Measured properties

- Na4Al3Si3ClO12 (P-43n, 293 K): unit cell (experimental) a = 8.881 Å, 15.23 Å³ per atom
- AlAg (R-3m): unit cell (experimental) a = 2.975 Å, c = 26.884 Å, 17.18 Å³ per atom
- Na5H7Se4O18 (P-1): unit cell (experimental) 11.94 Å³ per atom
- Sr2La(FeO3)3 (R-3c, 295 K): unit cell (experimental) a = 5.486 Å, c = 13.41 Å
- CH4O2N4 (P-1, 100 K): unit cell (experimental) 9.35 Å³ per atom
- Al0.6Zn0.4 (Fm-3m, 295 K): unit cell (experimental) a = 4.012 Å
- CaIrO3 (Cmcm, powder, 295 K): unit cell (experimental) a = 3.145 Å, b = 9.864 Å, c = 7.298 Å
- MnH8C5NCl3O (P21/c, 153 K): unit cell (experimental) 12.60 Å³ per atom
- Cu2CoSiS4 (I-42m, powder, 295 K): unit cell (experimental) a = 5.269 Å, c = 10.336 Å
- CeCu9In2 (P4/mbm, tetragonal YNi9In2-type): unit cell (experimental) a = 8.54 Å, c = 5.02 Å
- Ba2CuGe2O7 (P-421m, polycrystal, 295 K): unit cell (experimental) c = 5.449 Å
- ScRhGe (Pnma, powder): unit cell (experimental) b = 4.12 Å
- Ce0.6Zr0.4O2 (P42/nmc): unit cell (experimental) a = 3.75 Å, c = 5.32 Å
- Ca0.82La0.18Fe2As1.88P0.12 (I4/mmm, doped, tetragonal 122-type): unit cell (experimental) a = 3.914 Å, c = 11.48 Å
- HfTe2 (P-3m1, monolayer, 1T): unit cell (experimental) a = 3.96 Å
- NH4CuMoS4 (I-4, 293 K): unit cell (experimental) a = 8.005 Å, c = 5.399 Å
- NiBiO3 (P-1, powder, 300 K): unit cell (experimental) a = 5.385 Å, b = 5.65 Å, c = 7.708 Å
- CsHgBr3 (Pm-3m): unit cell (experimental) a = 5.77 Å, 38.42 Å³ per atom
- LiCoO2 (R-3m, powder, layered rhombohedral R-3m, hexagonal setting, 300 K): unit cell (experimental) a = 2.815 Å, c = 14.049 Å
- InBiO3 (Pna21): unit cell (experimental) a = 5.955 Å, b = 5.602 Å, c = 8.386 Å, 13.99 Å³ per atom
- Cu0.999Ag0.001I (F-43m): unit cell (experimental) a = 6.06 Å
- C12H6I2N (P-1, 293 K): unit cell (experimental) 14.60 Å³ per atom
- Co2C (Pnnm): unit cell (experimental) a = 4.371 Å, b = 4.447 Å, c = 2.897 Å, 9.38 Å³ per atom
- VF4 (P21/c): unit cell (experimental) 12.83 Å³ per atom